NiCo2S4
Band-gap energy: 0 eV

NaYbS2
Band-gap energy: 2.7 eV

Li4GeS4
Band-gap energy: 4.13 eV

Hf3Fe(CuS4)2
Band-gap energy: 0.22 eV

HfS0.4Se1.6
Band-gap energy: 1.35 eV

Cu2S (chalcocite)
Band-gap energy: 1.2 eV